Measured properties

Researchers measured Co2MnSn (Fm-3m, film, L2_1 full Heusler) and found that its saturation moment per atom is 1.2 μB.
Researchers measured Mn5SiB2 (I4/mcm, polycrystal, 5 K) and found that its saturation moment per atom is 0.77 μB.
When CeFeNi4 (P6/mmm, 4 K) is measured, the saturation moment per atom is 0.55 μB.
Researchers measured FeMnVAl (F-43m, quaternary Heusler with Fe/Mn disorder, 3 K) and found that its saturation moment per atom is 0.21 μB.
When FeAl0.5B (Cmmm, 2 K) is measured, the saturation moment per atom is 0.48 μB.
Researchers measured URhSi (Pnma, 2 K) and found that its saturation moment per atom is 0.19 μB.
Researchers measured Fe4CoPB2 (I4/mcm, tetragonal Cr5B3 type, 5 K) and found that its saturation moment per atom is 0.84 μB.
When GdRh3B (Pm-3m, ceramic, cubic perovskite, 2 K) is measured, the saturation moment per atom is 1.4 μB.
Researchers measured Fe0.5Co0.5 (Pm-3m) and found that its saturation moment per atom is 2.4 μB.
Researchers measured Fe3.3Ge (P63/mmc, 5 K) and found that its saturation moment per atom is 1.6 μB.
When Co2TiGe (Fm-3m, L2_1 Heusler, 5 K) is measured, the saturation moment per atom is 0.48 μB.
Researchers measured Ca2FeMoO6 (P21/c, ceramic, monoclinic double perovskite) and found that its saturation moment per atom is 0.37 μB.
Researchers measured UIr (P21, 2 K) and found that its saturation moment per atom is 0.25 μB.
Researchers measured Ni2MnSn (Fm-3m) and found that its saturation moment per atom is 1 μB.
Researchers measured Co1.2MnGa1.8 (Fm-3m, 5 K) and found that its saturation moment per atom is 0.065 μB.
Researchers measured Ni0.59Cu0.41 (Fm-3m, film, 48 nm, 2 K) and found that its saturation moment per atom is 0.16 μB.
Researchers measured LiCoPO4 (Pnma, olivine, orthorhombic, along b) and found that its saturation moment per atom is 0.51 μB.
Researchers measured NpOs2 (Fd-3m) and found that its saturation moment per atom is 0.15 μB.
Researchers measured CeCuGa3 (I4/mmm, tetragonal BaAl4-type, Cu/Ga disordered, 2 K) and found that its saturation moment per atom is 0.28 μB.
Researchers measured Dy2Co12As7 (P63/m, powder, 1.8 K) and found that its saturation moment per atom is 0.86 μB.
Researchers measured MnSn0.166667Zn0.166667C0.333333 (Pm-3m, 1.8 K) and found that its saturation moment per atom is 0.19 μB.
When ZrCo1.88Sn (Fm-3m, 20 K) is measured, the saturation moment per atom is 0.47 μB.
When VPt3 (Pm-3m, 4.2 K) is measured, the saturation moment per atom is 0.025 μB.
Researchers measured GdFeAl (P63/mmc, 5 K) and found that its saturation moment per atom is 1.9 μB.
Researchers measured Fe2N0.721C0.159 (P-31m, 80 K) and found that its saturation moment per atom is 0.88 μB.
When Fe0.9667Ga0.3333 (P63/mmc, 5 K) is measured, the saturation moment per atom is 1.6 μB.
Researchers measured Fe0.5Pd0.5 (Fm-3m) and found that its saturation moment per atom is 1.6 μB.
When Mn4N0.75C0.25 (Pm-3m, 77 K) is measured, the saturation moment per atom is 0.18 μB.
Researchers measured Mn5Si0.5P0.5B2 (I4/mcm, 5 K) and found that its saturation moment per atom is 0.71 μB.
When KCr(SO4)2 (P-3, powder, 1.8 K) is measured, the saturation moment per atom is 0.25 μB.
When GdNi5 (P6/mmm) is measured, the saturation moment per atom is 1 μB.
Researchers measured Y2CrSbO7 (Fd-3m, powder, pyrochlore, Cr/Sb disordered) and found that its saturation moment per atom is 0.24 μB.